La4InSbS9's band gap is 2.07 eV.

Ba3In2O5Cu2S0.5Se1.5 has a band gap of 1.44 eV.

The conduction band of KInSn2S6 lies around 2.17 eV above its valence band.

The band gap of InPS4 is 3.44 eV.

Na2In2GeSe6 has a band gap of approximately 2.47 eV.

CuIn5S8 has a band gap of 1.3 eV.

For LaIn3, the band gap is zero.

What is the band gap of CsCdInTe3? It is 1.78 eV.

It takes 1.5 eV to lift an electron across the band gap of LiInTe2.

For Nb3In, the band gap is zero.